Reported measurements

BaFeO3 (Pm-3m): In content on the Fe site that changes oxygen-vacancy-ordered BaFeO3-δ into a cubic perovskite with randomly distributed oxygen vacancies by measurement -> value 10 % of Fe replaced by In